Experiments find that EuNiGe3 (I4mm, along c, from the magnetic susceptibility, on a single crystal, for Eu) has a Curie-Weiss temperature of 5.1 K.
Experiments find that NiC2(SN)2 (C2/m, from the magnetic susceptibility, on a powder) has a Curie-Weiss temperature of 29 K.